V₃PN has no band gap: it is a metal.

CeV₂BiO₈ (Eg = 1.69 eV) is a semiconductor.